Some typical values of the band gap are 0.76 eV for SnSe0.9Te0.1, 0.74 eV for TlSe, 3.0 eV for SiC (α), 4.0 eV for BaMg₃SiN₄, 1.3 eV for BaSi₂ and 0 eV for CeRhSi₃.